Reported measurements

formula & method & value [at.% Ag] \\
\hline
AlNi (Pm-3m, polycrystal): Approximate solubility of Ag in B2 NiAl: the Ag content left in the NiAl phase when the excess has separated as Ag-rich particles, in alloys of 0.5 and 1 at.% Ag overall, annealed 30 h at 1473 K and furnace cooled (the site that Ag takes was not determined) & experiment & 0.3 \\